Cs2Au2I6 is a semiconductor. Its bandgap is approximately 1.31 eV. Sc(IO3)3 is a wide-gap material with a bandgap of around 4.52 eV. The bandgap is 1.32 eV in TeI (α), against 1.02 eV in Cs2TiI6.